| Material | Band gap (eV) |
|---|---|
| Cu₃YS₃ | 1.78 |
| Sm₂CuO₄ | 1.2 |
| RbCu₂VS₄ | 1.45 |
| CuNi(CN)₄ | 2.7 |
| Cu0.11Li0.89GaO2 | 3.0 |
| CuAlBr₂Cl₂ | 4.39 |
| Cu₃TbS₃ | 1.62 |
| CuGa0.25In0.75Se2 | 1.13 |
| CuAlS₂ | 3.5 |
| CsCuBr₃ | 1.8 |